## CsP(HO2)2 (P21/m): Rb fraction x in Cs1-xRbxH2PO4 up to which the monoclinic P21/m structure of CsH2PO4 persists at room temperature; at x = 0.8 itself the crystal is P21/c, and at higher x it is tetragonal I-42d
Experimental results
value: 0.8 Rb fraction x